Some typical values of the bandgap are 3.44 eV for InPS4, 2.26 eV for GaP, 2.19 eV for Cs2MnP2Se6, 2.06 eV for Cu3PS3Se, 0 eV for Sr4Sc2O6Ni2P2 and 2.03 eV for GaP0.5As0.5.